Experimental results

[measured] Ge2Sb2Te5 (P-3m1, film, hexagonal, optical measurement): band gap = 0.5 eV
[measured] Cs2SnI5.28Br0.72 (Fm-3m, diffuse reflectance): band gap = 1.3 eV
[measured] MgZnO2 (P63mc): band gap = 4.5 eV
[measured] Cs2AgBiBr6 (Fm-3m, powder, cubic double perovskite, UV-Vis absorption): band gap = 2.2 eV
[measured] SrGeO3 (Pm-3m, cubic perovskite): band gap = 2.7 eV
[measured] As2Se3 (P21/c, electroabsorption, 10 K): band gap = 2.0 eV
[measured] Lu3NbO7 (Fm-3m, absorption edge in optical transmission): band gap = 3.8 eV
[measured] GaSe (P63/mmc): band gap = 2.0 eV